As2O3 is known to have a bandgap of about 4.0 eV. What is the bandgap of LiNb0.3Ta0.7O3? It is 4.09 eV. The bandgap in Cd2Os2O7 amounts to 0.08 eV. The valence and conduction bands of BaTi2O5 are separated by around 3.4 eV. Eg(In(PO3)3) = 5.6 eV. AgRhO2 is known to have a bandgap of approximately 1.7 eV. CaTiO3 is characterized by a bandgap of around 3.5 eV. Going from Tl2O3 to MgWO4, the bandgap rises from 1.4 eV to 4.06 eV. Mn4Ta2O9 is a wide-gap material whose bandgap is about 3.5 eV.